Consider SrSiN2, which has a bandgap of 4.2 eV. How wide is the bandgap in gallium nitride (GaN)? It's around 3.4 eV. ZnGa2GeN4 is a wide-gap material. Its bandgap is 3.02 eV. Niobium mononitride (NbN) is a metal, with no bandgap. Copper(I) nitride has a 1.75 eV bandgap. Cu(NCS)2 has a bandgap of 1.3 eV. E_g(C18H14N2O2S2) = 2.46 eV. What is the bandgap of Zn0.76Ga0.24N0.24O0.76? It is 2.83 eV. It takes 1.6 eV to lift an electron across the bandgap of Sr(ZnN)2. Pentamolybdenum trisilicide (Mo5Si3) is a metallic conductor, and has no bandgap.